For SrSiN2, the bandgap is 4.2 eV. The conduction band of SrCaTa2(NO2)2 lies approximately 2.35 eV above its valence band. $E_g$(Sr2GaO3CuSe) = 1.86 eV. The bandgap of Sr3AlSb3 is 0.7 eV. SrMg3SiN4 has a bandgap of around 3.9 eV. Consider SBT, which has a bandgap of 4.0 eV.